Fe0.17ZrSe2
Forbidden gap: 0.43 eV

Mo6Se8
Forbidden gap: 0 eV